With a band gap of about 2.91 eV, cerium scandate (CeScO₃) is a semiconductor. BaScCuS₃ is known to have a band gap of approximately 2.06 eV.